MgSiP2 exhibits a band gap of around 2.03 eV.

SrSn(PO4)2 possesses a band gap of around 3.76 eV.

With a band gap of about 0.2 eV, As0.19P0.81 is a narrow-gap material.

The band gap of Na3InP2 is about 1.37 eV.